{"formula": "Rb2HgO2 (I4/mmm, powder)", "source": "measured", "unit cell": "a = 4.13 Å, c = 14.19 Å"}
{"formula": "BaGe3Pt (I4mm, powder, 293 K)", "source": "measured", "unit cell": "a = 4.564 Å, c = 10.234 Å"}
{"formula": "BaZr0.8Sn0.2O3 (Pm-3m)", "source": "measured", "unit cell": "a = 4.17 Å"}
{"formula": "BaSn0.94Sb0.06O3 (Pm-3m)", "source": "measured", "unit cell": "a = 4.13 Å"}
{"formula": "VO2 (P42/mnm, film, 300 nm)", "source": "measured", "unit cell": "a = 4.555 Å"}
{"formula": "Ba2MnAg1.854Se2O2 (I4/mmm, 298 K)", "source": "measured", "unit cell": "a = 4.265 Å, c = 19.718 Å"}
{"formula": "MnCu2Sn (Fm-3m)", "source": "measured", "unit cell": "a = 6.16 Å, 14.61 Å³ per atom"}
{"formula": "LaAl3As2H6O14 (R-3m)", "source": "measured", "unit cell": "a = 7.032 Å, c = 16.515 Å, 9.07 Å³ per atom"}
{"formula": "KGdS2 (R-3m, 303 K)", "source": "measured", "unit cell": "a = 4.072 Å, c = 21.901 Å, 26.20 Å³ per atom"}
{"formula": "C16H14CdN6S4 (P-1, 293 K)", "source": "measured", "unit cell": "12.82 Å³ per atom"}
{"formula": "MoNO2F3 (C2/c, 200 K)", "source": "measured", "unit cell": "16.41 Å³ per atom"}
{"formula": "WO3 (P21/c)", "source": "measured", "unit cell": "b = 7.53 Å"}
{"formula": "KUF6 (C2/m, powder, 295 K)", "source": "measured", "unit cell": "b = 8.019 Å"}
{"formula": "Si3N4 (Fd-3m, powder, cubic spinel (c-Si3N4), 300 K)", "source": "measured", "unit cell": "a = 7.735 Å"}
{"formula": "NiHg2Sb2H24C6Se6N6 (C2/c, 296 K)", "source": "measured", "unit cell": "12.59 Å³ per atom"}
{"formula": "Sr2Cu3(ClO2)2 (I4/mmm)", "source": "measured", "unit cell": "a = 5.457 Å, c = 12.52 Å"}
{"formula": "Re0.80Fe0.20 (P63/mmc)", "source": "measured", "unit cell": "a = 2.72 Å, c = 4.39 Å"}
{"formula": "C4H6O3N6 (C2/c, 100 K)", "source": "measured", "unit cell": "9.76 Å³ per atom"}
{"formula": "RhF4 (Fdd2, powder)", "source": "measured", "unit cell": "b = 9.71 Å"}
{"formula": "Nd (P63/mmc)", "source": "measured", "unit cell": "a = 3.658 Å, c = 11.799 Å, 34.18 Å³ per atom"}
{"formula": "H6C3O (P21/c, 293 K)", "source": "measured", "unit cell": "8.06 Å³ per atom"}
{"formula": "YbCuAs2 (P4/nmm)", "source": "measured", "unit cell": "a = 3.842 Å, c = 9.743 Å, 17.98 Å³ per atom"}
{"formula": "Al2O3 (R-3c)", "source": "measured", "unit cell": "a = 4.761 Å, c = 12.994 Å, 8.50 Å³ per atom"}
{"formula": "BaAlBO3F2 (P63/m)", "source": "measured", "unit cell": "a = 4.882 Å, c = 9.398 Å, 12.12 Å³ per atom"}
{"formula": "Ce3FeGaS7 (P63, powder)", "source": "measured", "unit cell": "c = 6.018 Å"}
{"formula": "SrGe2O5 (Pnma, beta, orthorhombic, Pnma setting, 296 K)", "source": "measured", "unit cell": "a = 6.753 Å, b = 5.872 Å, c = 9.28 Å"}
{"formula": "Ce2Pd2.03Mg0.97 (P4/mbm)", "source": "measured", "unit cell": "a = 7.771 Å, c = 4 Å"}
{"formula": "BN4S4F3 (P21/c)", "source": "measured", "unit cell": "16.53 Å³ per atom"}
{"formula": "NaMnAsO4 (Pnma)", "source": "measured", "unit cell": "a = 10.853 Å, b = 6.383 Å, c = 5.157 Å, 12.76 Å³ per atom"}
{"formula": "CaMn7O12 (R-3, 250 K)", "source": "measured", "unit cell": "a = 10.455 Å, c = 6.341 Å, 10.01 Å³ per atom"}
{"formula": "Hf0.2Zr0.8C0.96 (Fm-3m)", "source": "measured", "unit cell": "a = 4.691 Å"}
{"formula": "KHgC3N3O3 (Pnma)", "source": "measured", "unit cell": "a = 10.152 Å, b = 3.993 Å, c = 17.729 Å, 16.33 Å³ per atom"}